The energy gap in AgHgAsS3 amounts to around 1.9 eV. Sn4As3 is metallic, so its energy gap is 0 eV. Another example is CeRu4As12, with an energy gap of around 0.1 eV. Hg3AsSe4Br is known to have an energy gap of 2.1 eV. E_g(As) = 0.3 eV. What is the energy gap of NdCoAsO? It has none, as it is a metal. For AlAs, the energy gap is approximately 2.16 eV. The accepted value for the energy gap of FeAsSe is approximately 0.6 eV. The accepted value for the energy gap of In0.93Ga0.07As is around 0.48 eV. The conduction band of Zn3As2 lies around 0.93 eV above its valence band.